CdAs2 (I4122, 295 K): Smallest shift of an infrared-active phonon frequency (E perpendicular to c, room temperature) when 6% of the Cd in CdAs2 is replaced by Zn (CdAs2 to Cd0.94Zn0.06As2); size only, as the source gives neither the sign nor which mode it is | measured | value 0.075 cm-1
ZrS3 (P21/m): Raman wavenumber of the Bg(4) mode with 80% of the Zr replaced by Ti (Zr0.2Ti0.8S3), down from 245 cm-1 in ZrS3 | measured | value 230 cm-1
C24H12 (P21/c): Frequency of the higher of two Bg Raman lattice modes that appear when coronene is compressed to 0.26 GPa and turns from the gamma to the beta polymorph (both P21/n) | measured | value 76.8 cm-1
InSb (F-43m): LO phonon frequency (not a shift) of the main reststrahlen band in InSb with 8% of the Sb replaced by As; reported as similar to that of pure InSb | measured | value 196 cm-1
CaSe (Fm-3m): Photon energy of the C excitation band (1S0 to 1P1, 6s2 to 6s6p) of Bi3+ dopants in CaSe, an absorption that Bi adds below the host's band edge; Bi amount not stated | measured | value 25970 cm-1
Mg2Si (Fm-3m, 295 K): Frequency of the Raman-active F2g phonon of Mg2Si with 0.40 at% Sb (taken to replace Si, not Mg) at room temperature, down from 258.7 cm-1 in the undoped crystal | measured | value 257.7 cm-1
HfN (Fm-3m): Position of the lower (transverse) zone-boundary acoustic Raman band under 10 GPa of pressure; up from 125 cm-1 at 0 GPa | measured | value 136 cm-1
MgB2 (P6/mmm, polycrystal): Room-temperature Raman frequency of the broad E2g boron bond-stretching band in MgB1.8C0.2 (10% of B replaced by C); it hardens to this from 620 cm-1 in undoped MgB2 | measured | value 775 cm-1